Some typical values of the bandgap are 0 eV for Pt3In2, 2.8 eV for NaIn0.9Fe0.1O2, 2.19 eV for Ga0.8In1.2Se3, 0 eV for UNi2In, 1.35 eV for indium monophosphide, 3.45 eV for Li2In2GeS6, 0.7 eV for indium nitride (InN), 1.44 eV for Ba3In2Ag2Se2O5, 2.24 eV for Ba2GdInSe5 and 1.37 eV for Na3InP2.